Experiments find that Mg2Si0.3Sn0.665Bi0.035 (Fm-3m, doped, cubic antifluorite) has a unit cell of a = 6.61 Å.